Q: What electron mass has been measured for CuInSe2 (I-42d, chalcopyrite)?
A: 0.08 m_e.

Q: What electron mass has been measured for KTaO3 (Pm-3m, light holes)?
A: 0.55 m_e.

Q: What electron mass has been measured for Sr0.97La0.03SnO3 (Pnma, film)?
A: 0.23 m_e.

Q: What electron mass has been measured for CdIn2S4 (Fd-3m)?
A: 0.19 m_e.

Q: What electron mass has been measured for InP (P63mc, nanostructure, along c)?
A: 0.078 m_e.

Task: give the experimental result for Pb0.987Eu0.013Te (Fm-3m, longitudinal, 4.2 K).
Answer: electron mass 0.25 m_e